Measured properties

formula	shear modulus (experimental) [GPa]
Ta4AlC3 (P63/mmc)	132
Zr (P63/mmc, 298 K)	38
TaCrO4 (P42/mnm)	107
Gd (P63/mmc, polycrystal, 300 K)	22
Ru (P63/mmc, 295 K)	191
Pu0.9764Ga0.0236 (Fm-3m, 14.63 K)	20
Mg2Si (Fm-3m)	48
La2AlNi9 (P6/mmm, 0 K)	58